Be13Eu has no band gap: it is a metal.

Europium(II,III) sulfide (Eu3S4) is a semiconductor whose band gap is approximately 1.7 eV.

Another example is europium sesquioxide, with a band gap of about 4.3 eV.

The valence and conduction bands of EuAgSeF are separated by around 2.11 eV.

Europium orthoniobate is a wide-gap material whose band gap is about 4.73 eV.

EuAuAs has no band gap: it is a metal.

The valence and conduction bands of europium selenide are separated by approximately 1.8 eV.

The accepted value for the band gap of europium telluride is approximately 2.0 eV.

ZnEuGeS4 has a band gap of around 2.26 eV.

The conduction band of cesium europium bromide (CsEuBr3) lies approximately 2.9 eV above its valence band.